With a band gap of approximately 3.18 eV, Ba2ZnS3 is a wide-gap material. Zn is a metal, with no band gap. ZnAs2 (Eg = 0.92 eV) is a semiconductor. Another example is K2ZnS2, with a band gap of 3.9 eV. With a band gap of approximately 1.31 eV, Cu2.09Zn1.06Ge0.95Se4 is a semiconductor. Sr(ZnN)2 is a semiconductor with a band gap of 1.6 eV. The band gap of Zn0.11Cd0.89Se is about 1.82 eV. ZnHg3S2Cl4 is a semiconductor whose band gap is 2.65 eV. Zn(IO3)2's band gap is 3.9 eV. What is the band gap of ZnSe0.5Te0.5? It is approximately 2.3 eV.